UCu2Si2 is a metal (Eg = 0 eV).

The band gap in Rb2Gd4Cu4S9 amounts to around 1.94 eV.

CuSbSe2 exhibits a band gap of 1.1 eV.

The accepted value for the band gap of CuGaSe2 is 1.68 eV.

What is the band gap of Ba3In2O5Cu2S0.5Se1.5? It is approximately 1.44 eV.

Ba3ScInO5Cu2S2 has a 2.41 eV band gap.

The conduction band of CuRhO2 lies about 1.9 eV above its valence band.

Cu2.09Zn1.06Ge0.95Se4 has a 1.31 eV band gap.

The accepted value for the band gap of Cu2CdGeS2.4Se1.6 is 1.75 eV.

Cu3YSe3 exhibits a band gap of about 0.88 eV.